It takes approximately 0.07 eV to lift an electron across the bandgap of Ce3Sb4Au3.

CeNi is a metal, with no bandgap.

CeAlPd is a metallic conductor, and has no bandgap.

CeRhIn5 is metallic, so its bandgap is 0 eV.

The conduction band of Cu2CeSe3 lies 0.22 eV above its valence band.

Sr2CeIrO6 ($E_g$ = 0.3 eV) is a narrow-gap material.

Ce5Rh4 has a bandgap of 0 eV. It is a metal.

Another example is cerium fluorosulfide, with a bandgap of 2.08 eV.

For cerium disilicide, the bandgap is zero.

What is the bandgap of cerium trialuminide (CeAl3)? It has none, as it is a metal.